Some typical values of the band gap are 0.9 eV for ruthenium diselenide (RuSe2), 0.11 eV for Pb0.83Sn0.17Se, 2.2 eV for Al0.66In1.34Se3 and 0.88 eV for copper manganese tin selenide (Cu2MnSnSe4).